With a gap of around 2.56 eV, Cu2SiS3 is a semiconductor.

How wide is the gap in SnS0.8Se1.2? It's around 1.53 eV.

Rb4GeP4S12 has a gap of 3.0 eV.

Take the gap of Cu3BiS3 to be 1.2 eV.